Os2Nb has no band gap: it is a metal.

For Nb5Si3, the band gap is zero.

How wide is the band gap in LiNbO3? It's approximately 4.0 eV.

What is the band gap of Nb2SnC? It has none, as it is a metal.

The accepted value for the band gap of CeNbO4 is 3.25 eV.

What is the band gap of NbRuB? It has none, as it is a metal.

Nb0.875Ti0.125 is metallic, so its band gap is 0 eV.

It takes 2.8 eV to lift an electron across the band gap of AgNbO3.

What is the band gap of HoNbO4? It is around 4.93 eV.

Nb2Pt is a metal, with no band gap.